What is the band gap of CeNiGe3? It has none, as it is a metal. Nickel(II) tungstate is a semiconductor with a band gap of approximately 2.97 eV. TlNi2Se2 has no band gap: it is a metal. The band gap of Bi3Ni is 0 eV, as it is metallic. LaNi4Cu is metallic, so its band gap is 0 eV. Nickel ditelluride is a metallic conductor, and has no band gap. The band gap of CeNi2Ge2 is 0 eV, as it is metallic. CsNi2Se2 has no band gap: it is a metal. CaNi3 has no band gap: it is a metal. LaNi12B6 is a metal (E_g = 0 eV).